{"formula": "C12H10CoKN10 (C2/c, 93 K)", "source": "measured", "unit cell": "12.1 Å³ per atom"}
{"formula": "C8H7N3O3 (Cc, 120 K)", "source": "measured", "unit cell": "10.1 Å³ per atom"}
{"formula": "BaFe2As2 (I4/mmm, tetragonal ThCr2Si2-type, cell in orthorhombic Fmmm notation, 250 K)", "source": "measured", "unit cell": "a = 5.58 Å, c = 12.95 Å"}
{"formula": "Na4UC3O11 (P-1)", "source": "measured", "unit cell": "12.7 Å³ per atom"}
{"formula": "SmV2BiO8 (I41/amd)", "source": "measured", "unit cell": "a = 7.28 Å"}
{"formula": "BaBePO4F (P1)", "source": "measured", "unit cell": "12.5 Å³ per atom"}
{"formula": "Al2O3 (R-3c)", "source": "measured", "unit cell": "a = 4.76 Å, c = 12.99 Å, 8.5 Å³ per atom"}
{"formula": "CsAlSi2O6 (I41/acd)", "source": "measured", "unit cell": "a = 13.74 Å, c = 13.74 Å, 16.2 Å³ per atom"}
{"formula": "V2O5 (P21/m, powder)", "source": "measured", "unit cell": "a = 7.1 Å, b = 3.57 Å, c = 6.27 Å"}
{"formula": "BiIrS (P213)", "source": "measured", "unit cell": "a = 6.14 Å"}
{"formula": "Rb2VCuS4 (Fddd, 293 K)", "source": "measured", "unit cell": "a = 5.45 Å, b = 13.31 Å, c = 23.43 Å, 26.5 Å³ per atom"}
{"formula": "BaCu8P4 (I4/m)", "source": "measured", "unit cell": "a = 10.19 Å, c = 3.88 Å"}
{"formula": "Ti1.04Zn1.92O4 (Fd-3m)", "source": "measured", "unit cell": "a = 8.47 Å"}
{"formula": "AgIn0.95Sn0.05O2 (R-3m, 3-layer polytype)", "source": "measured", "unit cell": "a = 3.28 Å, c = 18.88 Å"}
{"formula": "ZrBr (R-3m)", "source": "measured", "unit cell": "a = 3.5 Å, c = 28.07 Å, 24.9 Å³ per atom"}
{"formula": "K3LaTe2O9 (P63/mmc, 153 K)", "source": "measured", "unit cell": "a = 6.06 Å, c = 15.02 Å, 15.9 Å³ per atom"}
{"formula": "BaPr2Mn3O9 (Pnma, 295 K)", "source": "measured", "unit cell": "b = 7.77 Å"}
{"formula": "Cu3H2O2F4 (P21/c)", "source": "measured", "unit cell": "10.1 Å³ per atom"}
{"formula": "V0.9W0.1PO5 (P4/n)", "source": "measured", "unit cell": "a = 6.05 Å, c = 4.36 Å"}
{"formula": "CaYNb2O7 (Fd-3m, 298 K)", "source": "measured", "unit cell": "a = 10.32 Å"}
{"formula": "TiPdGe (Pnma)", "source": "measured", "unit cell": "a = 6.37 Å, b = 3.86 Å, c = 7.54 Å"}
{"formula": "NaLi3SiO4 (I41/a, 293 K)", "source": "measured", "unit cell": "a = 10.78 Å, c = 12.63 Å, 10.2 Å³ per atom"}
{"formula": "C12H30I10N2 (C2/m, 123 K)", "source": "measured", "unit cell": "a = 16.68 Å, b = 7.74 Å, c = 12.73 Å"}
{"formula": "C10H8Cl3NOS (P-1, 298 K)", "source": "measured", "unit cell": "12.9 Å³ per atom"}